The valence and conduction bands of Cs2Sn0.5Ti0.5Br6 are separated by about 1.82 eV. Take the band gap of copper magnesium tin sulfide (Cu₂MgSnS₄) to be about 1.6 eV. The accepted value for the band gap of Li₂MnSnSe₄ is around 2.03 eV. Take the band gap of GeSnS₃ to be 2.23 eV. Another example is InCuSnS₄, with a band gap of 1.52 eV. NaSnAs is known to have a band gap of 0.65 eV. Take the band gap of Cs₂SnP₂Se₆ to be about 2.06 eV. Rb₂Sn₂S₈ has a 2.16 eV band gap. Tin dichloride (SnCl₂) is known to have a band gap of 3.9 eV. E_g(CdSnSBr₂) = 2.72 eV.